Gap
- CePd₂Al: 0 eV
- palladium disulfide: 0.7 eV
- UPd₂Sn: 0 eV
- potassium tetrabromopalladate(II) (K₂PdBr₄): 1.82 eV
- Li₂PdO₃: 2.29 eV
- CePdAl₃: 0 eV